DyOBr is characterized by a gap of 5.41 eV. The gap of DyBi is 0 eV, as it is metallic. The gap of Dy2Mo2O7 (0.17 eV) is narrower than that of TlDyP2Se6 (2.03 eV).